ErMo₆Se₈ has no band gap: it is a metal.

ErNi₂B₂C is a metal, with no band gap.

TlDyP₂Se₆ has a band gap of 2.03 eV.

Dy₂Mo₂O₇ is a narrow-gap material. Its band gap is 0.17 eV.

The band gap of CdDy₂S₄ is around 2.5 eV.

Consider DyNbO₄, which has a band gap of 4.93 eV.